With a band gap of 2.63 eV, ErV₂BiO₈ is a semiconductor. CoBi₃ is a metal, with no band gap. It takes approximately 2.7 eV to lift an electron across the band gap of BiTaO₄. For MgBi₂O₆, the band gap is approximately 1.8 eV. The band gap in Mn(BiTe₂)₂ amounts to about 0.17 eV. With a band gap of 4.35 eV, Si₃(BiO₃)₄ is a wide-gap material.